Some typical values of the energy gap are 1.68 eV for TlSbP₂Se₆, 1.96 eV for Cs₂AgTlCl₆, 0 eV for PdTl₂, 2.6 eV for Tl₂Ge₂S₅, 1.3 eV for thallium arsenic selenide, 2.74 eV for TlHgCl₃, 0.4 eV for thallium bismuth disulfide (TlBiS₂), 2.0 eV for Tl₂Ge₂Se₅, 1.7 eV for Tl₄SiSe₄ and 1.28 eV for HgTlS₂.